calcium diantimonide (CaSb2)
Forbidden gap: 0 eV

antimony(III) selenide (Sb2Se3)
Forbidden gap: 1.2 eV